Laboratory data

- YbNi5 (P6/mmm): unit cell (measured) a = 4.841 Å, c = 3.965 Å
- C5H8ON2F4 (C2/c, 93 K): unit cell (measured) 9.04 Å³ per atom
- HfS2 (P-3m1, 1T layered): unit cell (measured) a = 3.63 Å, c = 5.86 Å
- Fe4N (P-43m): unit cell (measured) a = 3.79 Å, 10.89 Å³ per atom
- Cu5Se2Cl2O8 (P21/c): unit cell (measured) 14.04 Å³ per atom
- C4H3NS3 (P21/c, 150 K): unit cell (measured) 13.60 Å³ per atom
- Nd0.1Gd0.9AlO3 (Pnma, 295 K): unit cell (measured) a = 5.299 Å
- NaAu(SO4)2 (P21/c): unit cell (measured) b = 8.459 Å